- Na7Ga13 (R-3m): unit cell (lab-measured) a = 14.965 Å, c = 38.93 Å, 20.97 Å³ per atom
- La5FeRe3O16 (P-1): unit cell (lab-measured) 12.91 Å³ per atom
- Fe3Ge2O8 (P21/c): unit cell (lab-measured) 11.06 Å³ per atom
- Fe5SiB2 (I4/mcm, powder, tetragonal Cr5B3 type, 300 K): unit cell (lab-measured) a = 5.551 Å, c = 10.336 Å